How wide is the gap in Li2MnSnSe4? It's 2.03 eV. The gap in MnGa2S4 amounts to about 3.47 eV. With a gap of 9.0 eV, MnF2 is an insulator. Mn0.5Cd0.5S has a 2.24 eV gap.